{"formula": "Ag (Fm-3m, 295 K): Electrical resistance of silver at a pressure of 2.93 GPa (Bridgman's 1952 pressure scale) divided by its zero-pressure resistance; below 1 means compression lowers it; resistance, not corrected for the sample's change of size", "source": "experimental", "value [1 (ratio R/R0)]": 0.91}